The gap is 0 eV for NbPS, 1.46 eV for Co(SiP)3, 2.4 eV for Pb3P2S8, 8.3 eV for Ca2P2O7, 0.25 eV for FePS and 5.16 eV for Ca5(PO4)2(SiO4).